Measured properties

Q: What unit cell has been measured for H7C2SN4Cl (P21/c, 295 K)?
A: 10.93 Å³ per atom.

Task: give the experimental result for RbSb (P212121).
Answer: unit cell a = 7.197 Å, b = 7.315 Å, c = 12.815 Å, 42.17 Å³ per atom

Task: give the experimental result for Mg3Al9FeSi5 (P-62m).
Answer: unit cell a = 6.64 Å, c = 7.92 Å, 16.80 Å³ per atom

Task: give the experimental result for VBiPb2O6 (Pc).
Answer: unit cell 16.36 Å³ per atom

Task: give the experimental result for K2SrP2O7 (P21/c).
Answer: unit cell 15.45 Å³ per atom

Q: What unit cell has been measured for BaMnO3 (R-3m, powder, 15R hexagonal perovskite, hexagonal setting, 300 K)?
A: a = 5.682 Å, c = 35.369 Å.

Q: What unit cell has been measured for PbC2Br4N4 (P-1, 100 K)?
A: 28.90 Å³ per atom.

Q: What unit cell has been measured for Ba2Cr3As2O2 (I4/mmm, powder, 298 K)?
A: a = 4.055 Å, c = 20.564 Å.

Task: give the experimental result for CuBiS2 (Pnma).
Answer: unit cell a = 6.125 Å, b = 3.89 Å, c = 14.512 Å, 21.61 Å³ per atom

Q: What unit cell has been measured for FeMn1.2Co0.7O4 (Fd-3m)?
A: a = 8.45 Å.

Task: give the experimental result for Zn0.95Fe0.05O (P63mc, doped, wurtzite).
Answer: unit cell a = 3.248 Å, c = 5.201 Å

Q: What unit cell has been measured for C6H7INO4 (P-1, 298 K)?
A: 11.61 Å³ per atom.

Task: give the experimental result for TiOsP (P-62m, powder).
Answer: unit cell a = 6.285 Å, c = 3.625 Å

Task: give the experimental result for Sr2CuBrO2 (R-3m).
Answer: unit cell a = 4.024 Å, c = 28.511 Å, 22.21 Å³ per atom

Q: What unit cell has been measured for Ti0.87Si0.13N (Fm-3m, film)?
A: a = 4.218 Å.

Q: What unit cell has been measured for Ca2Fe2O5 (Pnma)?
A: a = 5.429 Å, b = 14.771 Å, c = 5.559 Å, 12.38 Å³ per atom.

Task: give the experimental result for ZrP2O7 (Pa-3).
Answer: unit cell a = 8.247 Å, 14.02 Å³ per atom

Q: What unit cell has been measured for Ni1.75Mn1.25Sn (Fm-3m, L2_1 Heusler, 300 K)?
A: a = 6.051 Å.

Task: give the experimental result for ZnMn2O4 (I41/amd, powder).
Answer: unit cell c = 9.24 Å

Task: give the experimental result for CsSmO2 (P63/mmc).
Answer: unit cell a = 3.63 Å, c = 13.66 Å, 19.49 Å³ per atom

Q: What unit cell has been measured for K6Co2O5 (P42/mnm, 293 K)?
A: a = 6.612 Å, c = 11.844 Å, 19.91 Å³ per atom.

Q: What unit cell has been measured for CoTiO3 (R-3, powder, ilmenite, hexagonal setting)?
A: a = 5.065 Å, c = 13.923 Å.

Task: give the experimental result for TmFe4Cu3O12 (Im-3, 100 K).
Answer: unit cell a = 7.292 Å, 9.69 Å³ per atom

Q: What unit cell has been measured for Na5Ho(WO4)4 (I41/a, powder, 300 K)?
A: a = 11.44 Å, c = 11.34 Å.

Q: What unit cell has been measured for K3H3Pd (P42/mnm)?
A: a = 10.7 Å, c = 10.535 Å, 21.54 Å³ per atom.

Task: give the experimental result for SrFeO2.748 (Pm-3m).
Answer: unit cell a = 3.865 Å

Q: What unit cell has been measured for Al5C3N (P63/mmc)?
A: a = 3.283 Å, c = 21.604 Å.

Task: give the experimental result for NaCaZn2F7 (Fd-3m, 300 K).
Answer: unit cell a = 10.377 Å

Q: What unit cell has been measured for CoNiSn (P63/mmc)?
A: a = 4.12 Å, c = 5.208 Å, 12.76 Å³ per atom.

Task: give the experimental result for NiP2H16O10 (C2/c, 293 K).
Answer: unit cell 9.18 Å³ per atom

Task: give the experimental result for AlH18C4N10O3F5 (Pc, 173 K).
Answer: unit cell 8.83 Å³ per atom

Q: What unit cell has been measured for SmIn2Rh (Cmcm)?
A: a = 4.381 Å, b = 10.093 Å, c = 7.883 Å, 21.79 Å³ per atom.